Measured properties

| formula | value [GPa], experimental |
|---|---|
| C2H3N (P21/c, 295 K): Pressure at which monoclinic (P21/c) acetonitrile transforms to the orthorhombic (Cmc21) phase on compression at room temperature, marked by the Raman lattice modes below 200 cm-1 splitting suddenly into six peaks | 0.83 |
| PbTe (Fm-3m, rocksalt, 30 K): rocksalt to high-pressure structure at low temperature | 4.5 |
| MgTa2O6 (P42/mnm, 295 K): Zero-pressure bulk modulus B0 = -V dP/dV of trirutile MgTa2O6 (low-pressure phase I), from a second-order Birch-Murnaghan fit to the shrinking of the cell volume under pressure at room temperature; uncertainty 8.4 GPa | 205.8 |
| CaF2 (Pnma, 300 K): Pressure at which cubic fluorite CaF2 (Fm-3m) turns into the cotunnite phase (Pnma) on compression at 300 K in argon; fluorite is the stable form below it and Pnma above. Not an equilibrium pressure: Pnma persists down to 5 GPa on release | 9.6 |
| Bi2Se3 (R-3m, powder, rhombohedral R-3m, 9 K): R-3m to monoclinic C2/m | 12 |
| GaCuO2 (R-3m, 3-layer polytype): Zero-pressure bulk modulus of delafossite CuGaO2 from a fit to the measured volume against pressure, with its pressure derivative fixed at 3.9 (±15 GPa) | 202 |
| BaIrO3 (C2/m, powder, monoclinic nine-layer (9R-type) polytype, 15 K): loss of weak ferromagnetism (net ordered moment vanishes) | 4.5 |
| C6H12 (P21/c): Pressure at which Raman spectra show that monoclinic cyclohexane (phase IV, P21/n) has transformed to the triclinic phase V on static compression; only gradual changes were seen up to 5.0 GPa | 7.8 |
| LaCrO3 (Pnma, powder, orthorhombic perovskite to rhombohedral): orthorhombic to rhombohedral R-3c | 5 |
| Ag2S (P21/c, monoclinic phase III to orthorhombic phase IV): P21/n (phase III) to Pnma (phase IV) | 28.4 |
| Os (P63/mmc, powder, 300 K): Resistance of the volume to hydrostatic pressure, -V dP/dV at zero pressure (isothermal bulk modulus), from a third-order Birch-Murnaghan fit to 75 GPa at room temperature with K0' = 4.0 | 411 |
| Co (P63/mmc): Static pressure above which the E2g Raman frequency and the shear modulus of hcp Co depart from a linear dependence on density (measured up to 120 GPa) | 60 |
| LaMnO3 (Pnma, powder, distorted perovskite, 300 K): insulator-to-metal transition, earlier experiment | 32 |
| Fe (Im-3m, 300 K): Elastic constant C66 = (C11 - C12)/2 of iron after the change from bcc to hcp (epsilon), under 33 GPa of pressure at 300 K; the value for the hcp phase itself, not a difference | 170 |
| LaC2 (I4/mmm, powder, 295 K): Pressure above which the X-ray diffraction pattern of tetragonal I4/mmm LaC2 is completely lost on compression at room temperature (reflections fade over 10-13 GPa and return on release; the high-pressure state was not identified) | 13 |
| MgTi2O5 (Cmcm): Polyhedral bulk modulus -V(dP/dV) of the Ti-rich M2 octahedron in a cation-disordered crystal, from its shrinkage under hydrostatic pressure up to 7.51 GPa | 237 |